The forbidden gap is 4.18 eV for strontium metaniobate (SrNb2O6) and 0 eV for HfNb.